Tl₂Hg₃Te₄ (E_g = 0.9 eV) is a semiconductor.

The valence and conduction bands of Tl₂TeI₆ are separated by around 1.47 eV.

What is the band gap of TlMo₆Se₈? It has none, as it is a metal.

TlCl is a wide-gap material with a band gap of about 3.2 eV.

Ba0.6Sr0.4TiO3 has a band gap of 3.1 eV.

The band gap in Ti0.997V0.003O2 amounts to approximately 3.16 eV.

For TiTe₂, the band gap is zero.

Take the band gap of Ti0.995Cu0.005O2 to be 3.17 eV.

The valence and conduction bands of Gd₂Ti₂O₇ are separated by about 3.5 eV.

With a band gap of about 0.3 eV, BaTiS₃ is a narrow-gap material.